Some typical values of the band gap are 1.91 eV for C8H22N2OBi2I8, 0 eV for NbN, 2.1 eV for SrTaO2N, 1.9 eV for CaZn2N2, 2.49 eV for C7H8N2O2 and 4.0 eV for Zn3WN4.